Table 9. Band gap of some solids
Material	$E_g$ (eV)
SrAuSi3	0
SrFe4Sb12	0
strontium yttrium tantalate (Sr2YTaO6)	4.7
distrontium stannate	4.6